For lutetium(III) oxide, the band gap is approximately 5.5 eV. The conduction band of Ba₃Lu₄O₉ lies around 5.64 eV above its valence band. Lutecium is a metallic conductor, and has no band gap. The band gap of LuNiBC is 0 eV, as it is metallic.